The accepted value for the bandgap of aluminium arsenide is approximately 2.16 eV. What is the bandgap of Yb₂Ni₁₂As₇? It has none, as it is a metal.